CuAlBrCl₃ has a 4.39 eV band gap.

K₂SbF₂Cl₃ is characterized by a band gap of 4.01 eV.

What is the band gap of CuTe₂Cl? It is 1.2 eV.

For CsPbBr0.6Cl2.4, the band gap is 2.79 eV.